ErMo6Se8 is a metal (E_g = 0 eV).

ErAgGe has a band gap of 0 eV. It is a metal.

Consider MgEr2S4, which has a band gap of about 2.38 eV.

ErB4Rh4 has a band gap of 0 eV. It is a metal.